The band gap is 2.24 eV for Sr₂FeGe₂S₆O and 3.14 eV for Sr₃Sc₂Cu₂S₂O₅.